Cd2P2Se6's energy gap is about 2.28 eV. Take the energy gap of Li6PS5Cl to be 3.88 eV. BPS4 is characterized by an energy gap of approximately 3.3 eV. What is the energy gap of Rb6(PS5)(P2S10)? It is about 2.3 eV. What is the energy gap of LaRu4P12? It has none, as it is a metal. Na3PS4 is known to have an energy gap of about 4.05 eV.